compound & method & ordered moment [μB] \\
\hline
Ce2RhSi3 (P-62c, at 1.3 K, by neutron diffraction, for Ce) & experiment & 1.3 \\
Sr2La(FeO3)3 (R-3c, for Fe, 2 K) & experiment & 3.46 \\